By experiment, one obtains for NdAlO3 (R-3c, powder) a static permittivity of 22. By experiment, one obtains for Se (P3221, along c) a static permittivity of 12.7.